| Crystal | Gap (eV) |
|---|---|
| RbPb2Cl2Br3 | 3.62 |
| BiBr0.5I0.5 | 0.1 |
| Pb3Se2Br2 | 1.48 |
| BaBrI | 5.58 |
| Cs2SnCl5.11Br0.89 | 4.42 |
| CsSnBr0.99Cl2.01 | 2.42 |
| InBr | 2.13 |
| Te2Br | 0.6 |
| MgBr2 | 8.2 |
| CsSnBr2.01Cl0.99 | 2.1 |